Table 8. Forbidden gap of some solids
Material	$E_g$ (eV)
Ba₃SnSb₂Se₈	0.97
CaSb₂	0
NiMnSb	0
U₃Ni₃Sb₄	0.27
SbTa₃	0
Cs₄MnSb₂Cl₁₂	2.98